Bandgap
- lithium bromide (LiBr): 7.6 eV
- Cs3Bi2Br4.48Cl4.52: 2.78 eV
- potassium bromide: 7.4 eV
- Cs3Bi2I6Br3: 2.05 eV